Consider CeRu4As12, which has a band gap of 0.1 eV. As3Pd5 has a band gap of 0 eV. It is a metal. Hg3AsS4Cl ($E_g$ = 2.41 eV) is a semiconductor. It takes 0.23 eV to lift an electron across the band gap of Cd3As1.32P0.68. Take the band gap of As0.72P0.28 to be approximately 0.17 eV. The band gap of Ca2CdAs2 is about 1.0 eV. $E_g$(In0.82Ga0.18As) = 0.54 eV. SrPd2As2 is a metal, with no band gap. In0.93Ga0.07As and AgHgAsS3 have band gaps of 0.48 and 1.9 eV, respectively.